Laboratory data

compound & method & value [meV per % Bi] \\
\hline
GaSb (F-43m, film, 300 K): Approximate decrease of the 300 K band gap of GaSb1-xBix per 1% of Sb atoms replaced by Bi, linear for x up to 0.096, in layers coherently strained to GaSb(001) (positive means the gap narrows) & experiment & 35 \\
InSb (F-43m, film, 295 K): Decrease of the room-temperature band gap (absorption edge) of InSb per 1% of Sb atoms replaced by Bi, up to 2.4% Bi (approximate; positive means the gap narrows) & experiment & 35 \\